What is the bandgap of LaFe4Sb12? It has none, as it is a metal. La2CaB10O19 is characterized by a bandgap of 8.3 eV. La2TiZnO6 has a bandgap of approximately 3.9 eV. It takes 2.3 eV to lift an electron across the bandgap of dilanthanum triselenide.